Some typical values of the band gap are 0 eV for IrLaSi2, 0 eV for BiLa, 2.4 eV for KCuLa2S6, 0 eV for GaLa3, 0 eV for La3Ni4P4O2 and 0 eV for LaCu6.